[experimental] Cd0.55Mg0.45O (Fm-3m, 300 nm): unit cell = a = 4.53 Å
[experimental] YGa (Cmcm): unit cell = a = 4.3 Å, b = 10.86 Å, c = 4.07 Å
[experimental] LaBr3 (P63/m): unit cell = a = 7.96 Å, c = 4.51 Å, 31.0 Å³ per atom
[experimental] V0.4Ti0.6 (Im-3m): unit cell = a = 3.19 Å
[experimental] TlC4N4H2 (C2/c, 100 K): unit cell = 12.3 Å³ per atom
[experimental] NaUBO5 (Pbcm): unit cell = a = 5.78 Å, b = 10.71 Å, c = 6.86 Å, 13.3 Å³ per atom
[experimental] SrGa12O19 (P63/mmc, powder, magnetoplumbite, hexagonal, 16 K): unit cell = a = 5.79 Å, c = 22.78 Å
[experimental] K3ZrH2SO5F5 (P21/c): unit cell = 14.5 Å³ per atom